Band-gap energy
- CsBe2BO3F2: 8.23 eV
- CsTl0.84Cl3: 2.5 eV
- CsPbBr2.7Cl0.3: 2.36 eV
- Cs2SnI5.28Cl0.72: 1.38 eV
- CsNdTa2O7: 4.4 eV
- CsMgI3: 4.8 eV
- CsPb2Cl3.57Br1.43: 4.1 eV
- CsPbBr2.4Cl0.6: 2.41 eV
- Cs2Hg6S7: 1.63 eV
- CsCdYSe3: 2.54 eV